Take the gap of Cu3LuS3 to be 1.5 eV.

ZnLu2S4 has a gap of approximately 3.7 eV.

It takes 1.89 eV to lift an electron across the gap of K2SnAs2S6.

The valence and conduction bands of Cu0.88Ga0.815Ge0.17S2 are separated by 2.15 eV.

The valence and conduction bands of PrSF are separated by 2.6 eV.

Cu2ZnSn0.5Si0.5S4 exhibits a gap of around 1.7 eV.

Another example is TlS2, with a gap of around 1.4 eV.

The conduction band of Zn0.1Cd0.9Te0.1S0.9 lies about 2.16 eV above its valence band.

For Ag2S (monoclinic), E_g = 1.0 eV.

It takes 2.38 eV to lift an electron across the gap of Ba2SnS5.